Forbidden gap
- Tb2Al3Si2: 0 eV
- UAu2Al: 0 eV